| compound | magnetic order, measured |
|---|---|
| AuNdSn (P63mc, with k = (1/2, 0, 0), at 1.6 K, by neutron diffraction) | antiferromagnetic |
| ErCrO3 (Pnma, of the Cr moments, at 5 K, by magnetisation, on a powder, for Cr) | antiferromagnetic |
| PuFe2 (Fd-3m, by magnetisation measurements) | ferromagnetic |
| AlNi2Sc (Fm-3m) | none |
| Eu11Zn6As12 (C2/m, with a small net ferromagnetic component, down to 1.8 K, by magnetic susceptibility and heat capacity, on a single crystal) | antiferromagnetic |
| ZnCu3H6Cl2O6 (R-3m, down to 0.05 K) | none |
| Er2Si2O7 (P21/c, powder, monoclinic D-type, 0.24 K) | antiferromagnetic |
| Ni3(SeO3)3H2O (P-1, powder, triclinic selenite hydrate, 2 K) | antiferromagnetic |
| YbAl3 (Pm-3m, on a single crystal) | none |
| RuP3SiO11 (R-3c, powder, trigonal honeycomb framework, 0.08 K) | antiferromagnetic |
| CFe2Si2Y2 (C2/m, down to 2 K, by specific heat and Mössbauer spectroscopy) | none |
| NbGaNi2 (Fm-3m) | none |